Values from experiment

NdAlSi (I41md, noncentrosymmetric tetragonal I4_1md, 2 K) was studied experimentally, and its saturation moment per atom equals 0.9667 μB. CoSnRh2 (I4/mmm) was studied experimentally, and its saturation moment per atom equals 0.61 μB. GdCo2 (Fd-3m) was studied experimentally, and its saturation moment per atom equals 1.653 μB. MnPtGe (P-62c, powder, 1.8 K) was studied experimentally, and its saturation moment per atom equals 1.1 μB. ErAgSb2 (P4/nmm, along c, 2 K) was studied experimentally, and its saturation moment per atom equals 1.95 μB. As measured, Fe2CuAl (F-43m, polycrystal, 5 K) is found to have a saturation moment per atom of 0.825 μB. As measured, RbCr(SO4)2 (P-3, powder, 1.8 K) is found to have a saturation moment per atom of 0.25 μB. Ba2La2Ni(WO6)2 (R-3, powder, 2 K) was studied experimentally, and its saturation moment per atom equals 0.09842 μB. CeSi (Pnma, orthorhombic FeB-type) was studied experimentally, and its saturation moment per atom equals 0.875 μB. CrFe2Si (Fm-3m, polycrystal, 5 K) was studied experimentally, and its saturation moment per atom equals 0.525 μB. As measured, TbMn6Sn6 (P6/mmm, 2 K) is found to have a saturation moment per atom of 0.3538 μB. AlFeCo2 (Fm-3m, polycrystal, 10 K) was studied experimentally, and its saturation moment per atom equals 1.175 μB.